Values from experiment

composition	value (measured) [cm-1/%]
Te (P3121, film, trigonal, helical chains): A1 blue-shift per % uniaxial compressive strain along c (strain, not pressure, coefficient; magnitude)	1.1
P (Cmce, few layer, black phosphorus (orthorhombic, puckered layers)): uniaxial strain coefficient (not pressure), B2g, zigzag compressive, magnitude	5.27
P (Cmce, few layer, orthorhombic black phosphorus): strain coefficient (not pressure) of Ag1 Raman mode, uniaxial tensile strain along armchair	-2.05
P (Cmce, few layer, orthorhombic black phosphorus): strain coefficient (not pressure) of Ag1 Raman mode, uniaxial tensile strain along armchair	-1.37